| composition | unit cell, measured |
|---|---|
| LiVCuO4 (Imma) | a = 5.66 Å, b = 5.81 Å, c = 8.76 Å, 10.3 Å³ per atom |
| GeS2 (P21/c) | 25.8 Å³ per atom |
| NiTe (P63/mmc, powder) | a = 3.94 Å, c = 5.36 Å |
| BiSe (Fm-3m) | a = 5.99 Å, 26.9 Å³ per atom |
| Mo0.4Ta0.6Se2 (R3m, 3-layer polytype) | a = 3.38 Å, c = 19.14 Å |
| Ni2Mo3N (P4132) | a = 6.63 Å, 12.2 Å³ per atom |
| Ce0.9Nd0.1O1.95 (Fm-3m, 293 K) | a = 5.43 Å |
| ThH4C4O10 (C2/c, 296 K) | 11.3 Å³ per atom |
| C4H5N3BrCl (P-1, 158 K) | 12.0 Å³ per atom |
| Ba3Y2.998Lu0.999Bi0.003O9 (R3) | c = 25.08 Å |
| Ca2SiO4 (Pnma) | a = 11.21 Å, b = 6.75 Å, c = 5.07 Å, 13.7 Å³ per atom |
| C5H7O2N3S (P21/c, 293 K) | 10.8 Å³ per atom |